Ce4Se3O4
Band gap: 1.69 eV

Y2Ti2O5S2
Band gap: 1.9 eV